The band gap is 2.4 eV for CsAgTeS3 and 2.8 eV for Dy3GaS6.